For FeZnMo₃O₈, Eg = 1.2 eV.

CsSc(SeO₃)₂ has a wider energy gap (5.2 eV) than Dy₄Ti(SeO)₄ (0.31 eV).

BiPO₄ (P21/c) has an energy gap of 3.85 eV.

The energy gap of Ba₈Al₂IrO₁₄ (0.7 eV) is narrower than that of NdInO₃ (4.13 eV).